Consider Ge₃Bi₂Te₆, which has a band gap of 0.24 eV.

The band gap is 2.5 eV in Ba₃GeTeS₄, against 2.3 eV in GeFe₂O₄.

What is the band gap of NdAl₄Ge₂Au? It has none, as it is a metal.

For Na₂ZnGe₂S₆, the band gap is approximately 3.25 eV.

Li₂GeTeO₆ is a wide-gap material. Its band gap is 4.65 eV.